| Compound | E_g (eV) |
|---|---|
| ZnTe | 2.26 |
| SrZnSiSe4 | 1.93 |
| ZnI2 | 4.75 |
| UCo2Zn20 | 0 |
| CeZn | 0 |
| ZnAl2Se4 | 3.5 |
| ZnSnSb2 | 0.4 |
| Zn0.97Cd0.03Se | 2.66 |
| Zn2GeO4 | 4.68 |
| Zn3Ta2O8 | 4.5 |